{"formula": "ScF3 (Pm-3m, powder): Approximate solubility limit x of Zr on the Sc site in cubic (Sc1-xZrx)F3+d; the lattice constant falls linearly with x up to this limit, where monoclinic ZrF4 appears", "source": "experimental", "value [Zr fraction of cation sites]": 0.7}